LaIrGe₃ is metallic, so its band gap is 0 eV. ZrIrSb has a 1.9 eV band gap. IrAs₂ possesses a band gap of 1.0 eV. What is the band gap of Ir₄Sc₅Si₁₀? It has none, as it is a metal. IrTi is a metal, with no band gap. What is the band gap of LaIr₅? It has none, as it is a metal.